Experiments find that FeCl2 (R-3m, 4.2 K) has a saturation moment per atom of 1.467 μB.

Experiment gives Co (P63/mmc, nanostructure, 5 K) a saturation moment per atom of 1.701 μB.

Experiments find that Ni0.59Cu0.41 (Fm-3m, film, 48 nm, 2 K) has a saturation moment per atom of 0.16 μB.

Experiments find that MnSi (P213, film, cubic B20, 5 K) has a saturation moment per atom of 0.205 μB.

Experiments find that Co2Fe0.5Cr0.5Si (Fm-3m, cubic L2_1 Heusler, 5 K) has a saturation moment per atom of 1.1 μB.

Experiments find that Tb(GeRh)2 (I4/mmm, 1.5 K) has a saturation moment per atom of 1.76 μB.

Experiment gives Co1.48MnGa1.52 (Fm-3m, 5 K) a saturation moment per atom of 0.3125 μB.

Experiments find that MnSb (P63/mmc) has a saturation moment per atom of 1.75 μB.

Experiment gives EuAuAs (P63/mmc, along c, 2 K) a saturation moment per atom of 2.267 μB.

Experiments find that CrTe2 (P-3m1) has a saturation moment per atom of 0.5667 μB.

Experiment gives TbCo1.2Ni0.8B2C (I4/mmm, 2 K) a saturation moment per atom of 1.283 μB.

Experiments find that TbFe2Ge2 (I4/mmm, along c, 2 K) has a saturation moment per atom of 1.7 μB.

Experiment gives Ba3CoSb2O9 (P63/mmc, in the basal plane, 1.3 K) a saturation moment per atom of 0.1287 μB.

Experiments find that VGaCo2 (Fm-3m, 2 K) has a saturation moment per atom of 0.5 μB.

Experiments find that SrFeO3 (Pm-3m, 4 K) has a saturation moment per atom of 0.7 μB.

Experiments find that Fe3.155Co0.145Ge (P63/mmc, 5 K) has a saturation moment per atom of 1.543 μB.

Experiments find that MnNiSi (Pnma) has a saturation moment per atom of 0.8733 μB.

Experiments find that Eu(Sb3Ru)4 (Im-3, 1.8 K) has a saturation moment per atom of 0.4294 μB.

Experiments find that Co2Sn (P63/mmc, polycrystal, 10 K) has a saturation moment per atom of 0.2667 μB.

Experiments find that CoFeCrGa (F-43m, cubic quaternary Heusler, LiMgPdSn type, 8 K) has a saturation moment per atom of 0.5175 μB.

Experiments find that ErTiFe11H (I4/mmm, 5 K) has a saturation moment per atom of 0.7571 μB.

Experiment gives MnSi (P213, cubic B20) a saturation moment per atom of 0.2 μB.

Experiment gives SmCo9Si4 (I4/mcm, 2 K) a saturation moment per atom of 0.1085 μB.

Experiments find that Gd(GeRu)2 (I4/mmm, 2 K) has a saturation moment per atom of 1.4 μB.

Experiments find that Fe0.7Mn0.3Al0.5B (Cmmm, 2 K) has a saturation moment per atom of 0.28 μB.

Experiment gives Cu2MnSn (Fm-3m) a saturation moment per atom of 1.028 μB.

Experiment gives URhGe (Pnma, 2 K) a saturation moment per atom of 0.1357 μB.

Experiments find that LaCoPO (P4/nmm, powder, layered RMXO-type oxide) has a saturation moment per atom of 0.07375 μB.

Experiments find that CePd5Al2 (I4/mmm, tetragonal ZrNi2Al5-type, 0.3 K) has a saturation moment per atom of 0.25 μB.

Experiment gives EuZn2As2 (P-3m1, trigonal, 2 K) a saturation moment per atom of 1.4 μB.

Experiment gives Co1.3MnGa1.7 (Fm-3m, 5 K) a saturation moment per atom of 0.0425 μB.